Table 9. Band gap of some solids
Material	Eg (eV)
PRhTa	0
LiNb0.75Ta0.25O3	4.1